Band-gap energy
- NH₄Zn₂BO₃Cl₂: 6.53 eV
- NiAl₂O₄: 3.34 eV
- CsLi0.2W1.8O6: 3.5 eV
- TlMo₆O₁₇: 0 eV